Values from experiment

- LiAlMo2O8 (P-1): unit cell (measured) 12.83 Å³ per atom
- Fe2SiO4 (Pnma, powder, olivine, Pbnm setting, 10 K): unit cell (measured) a = 4.816 Å, b = 10.447 Å, c = 6.083 Å
- C9H6N2O2 (P-1, 298 K): unit cell (measured) 10.31 Å³ per atom
- CeYbS3 (Pnma, 193 K): unit cell (measured) a = 16.368 Å, b = 3.956 Å, c = 21.058 Å
- Pr3SnN (Pm-3m, powder): unit cell (measured) a = 4.975 Å
- H5C5NO3 (Pnma, 293 K): unit cell (measured) a = 7.254 Å, b = 6.47 Å, c = 12.273 Å, 10.29 Å³ per atom
- FeSe2 (Pnnm): unit cell (measured) a = 4.8 Å, b = 5.782 Å, c = 3.583 Å, 16.58 Å³ per atom
- C18H19NOS (P-1, 171 K): unit cell (measured) 9.45 Å³ per atom
- Nd2Fe12P7 (P-6): unit cell (measured) a = 9.28 Å, c = 3.705 Å, 13.16 Å³ per atom
- C5H3NO (P-1, 293 K): unit cell (measured) 11.17 Å³ per atom
- UB2Ir3 (P6/mmm): unit cell (measured) a = 5.369 Å, c = 3.181 Å, 13.24 Å³ per atom
- Ba2Ca2B4O10 (P21/c, powder, monoclinic, P21/c setting, 298 K): unit cell (measured) a = 6.574 Å, b = 20.553 Å, c = 8.198 Å
- HoCr(BO3)2 (R-3, powder, dolomite-type, hexagonal setting, 300 K): unit cell (measured) a = 4.766 Å, c = 15.541 Å
- GdNiAl3 (Pnma, polycrystal): unit cell (measured) b = 4.068 Å
- Ge3F8 (P21/c, 100 K): unit cell (measured) a = 4.979 Å
- USi2 (I41/amd): unit cell (measured) a = 3.922 Å, c = 14.154 Å, 18.14 Å³ per atom
- NaH3CN4O (Pmma): unit cell (measured) a = 6.4 Å, b = 5.837 Å, c = 5.608 Å
- GdVSe2O8 (P21/m, 293 K): unit cell (measured) 13.28 Å³ per atom
- EuCu3(OH)6Cl3 (P-3m1, kapellasite-type trigonal, 173 K): unit cell (measured) a = 6.836 Å, c = 5.63 Å
- Cs3InP2 (P-1): unit cell (measured) 38.09 Å³ per atom
- Zn3Mo2O9 (P21/m): unit cell (measured) a = 7.757 Å, b = 7.132 Å, c = 8.37 Å
- HfTl4Se4 (P-1, 296 K): unit cell (measured) 28.61 Å³ per atom
- YFeO3 (P63/mmc, powder): unit cell (measured) a = 3.51 Å, c = 11.759 Å
- C13H6Cl2N3O2 (P21/c, 293 K): unit cell (measured) a = 7.134 Å
- Li2MgGeSe4 (Pmn21, orthorhombic diamond-like, 153 K): unit cell (measured) a = 8.296 Å, b = 7.007 Å, c = 6.612 Å
- Eu2SnS4 (Pnma, powder): unit cell (measured) a = 11.187 Å, b = 8.768 Å, c = 7.538 Å
- Yb3In3Ge2Au (P-62m): unit cell (measured) a = 7.315 Å, c = 4.421 Å
- Ba(NiP2)2 (Immm): unit cell (measured) a = 6.62 Å, b = 6.47 Å, c = 5.785 Å
- MnCr2O4 (Fd-3m, powder, 295 K): unit cell (measured) a = 8.44 Å
- C6H9O6N (Cc, 294 K): unit cell (measured) 8.66 Å³ per atom
- Ag4HgGe2S7 (Cc): unit cell (measured) 22.32 Å³ per atom
- PrP3O9 (C2221): unit cell (measured) a = 8.529 Å, b = 11.234 Å, c = 7.32 Å, 13.49 Å³ per atom